For Li2PbGeS4, $E_g$ = 2.41 eV. Cu2CdGeS0.8Se3.2 is known to have a bandgap of about 1.45 eV. Gd2TiZnO6's bandgap is approximately 3.8 eV. With a bandgap of 4.7 eV, Ca2GdSbO6 is a wide-gap material. Gd2CuO4 is characterized by a bandgap of about 1.41 eV. GdSi2 has no bandgap: it is a metal. The bandgap of Gd3Al5O12 (5.87 eV) is narrower than that of Gd2SiO5 (5.95 eV). It takes 2.6 eV to lift an electron across the bandgap of CsCdGdSe3. Cu3GdS3 is known to have a bandgap of around 1.62 eV.